It takes 2.7 eV to lift an electron across the band gap of Cd0.56Mg0.44Se. Mg₂Ge is a semiconductor. Its band gap is 0.54 eV. Cu₃LuS₃ and Lu0.5Tb0.5VO4 have band gaps of 1.5 and 3.0 eV, respectively. For Ir₃Lu, the band gap is zero. Consider Lu₂NiMnO₆, which has a band gap of about 1.56 eV. Cs2NaLu0.995Ce0.005Br6 has a band gap of about 6.46 eV. The band gap of Ir₂Lu is 0 eV, as it is metallic. Take the band gap of Lu₃Al₅O₁₂ to be approximately 7.0 eV. B₂LuOs has no band gap: it is a metal.